Band gap
- K₂V₃O₈: 0.5 eV
- Sr₂Mg(BO₃)₂: 7.21 eV
- NiMoO₄ (C2/m): 2.2 eV
- NH₄Be₂BO₃F₂: 8.12 eV
- Sr₅Nb₄O₁₅: 4.04 eV
- Ba₂WO₅: 3.9 eV